Cd0.97Be0.03Te is a semiconductor whose band gap is about 1.61 eV. What is the band gap of vanadium beryllide? It has none, as it is a metal.